| Compound | Band gap (eV) |
|---|---|
| LaPdSi3 | 0 |
| La4Se3O4 | 1.89 |
| La4Re6O19 | 0 |
| La4Ti3O12 | 3.9 |
| LaCd3P3 | 0.73 |
| lanthanum(III) molybdate | 3.6 |
| lanthanum fluoride (LaF3) | 9.7 |
| La3Se4 | 0 |
| lanthanum titanium trioxide | 0.2 |
| LaMo6Se8 | 0 |